The gap of RbTaN2 is 2.5 eV. How wide is the gap in TbTaO4? It's 4.0 eV.